Going from Ba2LaBiO6 to NdCrO3, the forbidden gap rises from 1.6 eV to 3.1 eV.

Bi2O3 (α) is known to have a forbidden gap of about 2.85 eV.

Li3VO4 is a wide-gap material whose forbidden gap is 3.87 eV.

Na2SnO3's forbidden gap is around 4.2 eV.

ScV0.5P0.5O4 has a 3.46 eV forbidden gap.

For Ba2ZrTiO6, the forbidden gap is 3.3 eV.

Going from LaOMnAs to NaLa(WO4)2, the forbidden gap rises from 1.07 eV to 4.07 eV.

It takes 3.15 eV to lift an electron across the forbidden gap of Sr2GeGa2S6O.